Mercury chromium selenide (HgCr2Se4) is a semiconductor with a bandgap of around 0.84 eV.

The bandgap is 2.9 eV in Cs2HgSe2, against 0.71 eV in CuInSnSe4.

Tl4SiSe4 possesses a bandgap of 1.7 eV.